[experimental] InSe (R3m, layered to NaCl-type): layered semiconductor to metallic NaCl-type phase, from X-ray diffraction and reflectivity: value = 100 kbar
[experimental] HgTe (F-43m): Pressure at which the zinc blende to cinnabar transition begins on compression at room temperature in HgTe0.85S0.15 (15% of Te replaced by S), taken as the first appearance of cinnabar diffraction peaks: value = 16 kbar
[experimental] Ba (Im-3m, 295 K): Equilibrium pressure at 22 °C at which bcc barium (Ba I) transforms to hcp barium (Ba II), as the mean of compression and release; hcp is the stable phase above this pressure: value = 55 kbar
[experimental] Ba (Im-3m, polycrystal, 298 K): Equilibrium hydrostatic pressure at 25 °C at which bcc barium (Ba I) transforms to the high-pressure hcp phase (Ba II), taken at the centre of the region of indifference (±0.521 kbar): value = 56.273 kbar
[experimental] Mo (Im-3m, powder, 300 K): Isothermal bulk modulus K0 = -V dP/dV at zero pressure in the experimental 300 K compression curve of bcc Mo of Dewaele and co-workers, 2008 (goes with K0' = 4.06; positive means the volume shrinks under pressure): value = 2610 kbar
[experimental] TeO2 (P212121, powder): Pressure of the continuous (second-order) transition between orthorhombic P212121 TeO2 (the high-pressure distortion of paratellurite, not gamma-TeO2) and tetragonal paratellurite (P41212, the mirror image of P43212). The tetragonal phase is stable below this pressure and P212121 above it, with no volume jump or hysteresis: value = 9.1 kbar
[experimental] V3Si (Pm-3n): Hydrostatic pressure at which a pressure-induced phase transition was seen at low temperature, through the superconducting Tc, in a nontransforming V3Si crystal (one that stays cubic on cooling at ambient pressure): value = 28.6 kbar
[experimental] BaSe (Fm-3m): Pressure at which BaSe transforms on compression from the NaCl (B1) to the CsCl (B2) structure (uncertainty 2 kbar): value = 60 kbar